The energy gap of LaPdBi is 0.05 eV.

La3Pd4Si4 is a metal, with no energy gap.

LaBS3 is known to have an energy gap of around 3.18 eV.

LaMg6Ga6S16 has an energy gap of 3.0 eV.

What is the energy gap of LaAuSb2? It has none, as it is a metal.

LaNb3O9 has an energy gap of 3.22 eV.